Reported measurements

| composition | bulk modulus [GPa], experimental |
|---|---|
| Sr3GaSb3 (P21/c, polycrystal, 98% dense, 300 K) | 39.4 |